Reported measurements

[measured] NaZnVHP2O9 (P21/c, powder, monoclinic, 300 K): unit cell = a = 8.542 Å, b = 8.994 Å, c = 9.076 Å
[measured] Ce25Ni49P33 (P-6m2): unit cell = a = 22.6 Å, c = 3.82 Å, 15.79 Å³ per atom
[measured] Mn1.06Fe0.94AlB2 (Cmmm): unit cell = a = 2.931 Å, b = 11.029 Å, c = 2.899 Å
[measured] BaNd2BeO5 (P21/c): unit cell = 13.39 Å³ per atom
[measured] CuH20S2N2O14 (P21/c, 273 K): unit cell = 8.86 Å³ per atom
[measured] LaMg2 (Fd-3m, 295 K): unit cell = a = 8.81 Å, 28.49 Å³ per atom
[measured] PbZr0.65Ti0.35O3 (R3c, 300 K): unit cell = a = 5.778 Å, c = 14.269 Å
[measured] Nd0.7Ho0.3 (R-3m, 9-layer polytype): unit cell = a = 3.642 Å